Reported measurements

Yb(FeGe)2 (I4/mmm): Upper limit on any magnetic ordering temperature of YbFe2Ge2 at ambient pressure: no phase transition was seen in the specific heat down to this lowest temperature measured, so the crystal stays paramagnetic, with no sign of ordered Fe moments (a limit, not a transition temperature) | measured | value 350 mK
Nd2Zr2O7 (Fd-3m, powder): Néel temperature of the all-in-all-out antiferromagnetic order in Nd2Zr2O7 with 10% of the Nd replaced by La (370 mK without La) | measured | value 330 mK